| Crystal | Band gap (eV) |
|---|---|
| yttrium(III) sulfide | 2.58 |
| BaCeCuS3 | 1.8 |
| ytterbium(III) sulfide | 2.38 |
| bismuth sulfoiodide | 1.63 |
| ZnS0.5Te0.5 | 2.36 |
| Cs(SbS2)2 | 2.05 |
| PbTe0.5Se0.35S0.15 | 0.33 |
| Gd2Ti2S2O5 | 1.88 |
| Cu3AsS4 | 1.24 |
| Co3Sn2S2 | 0 |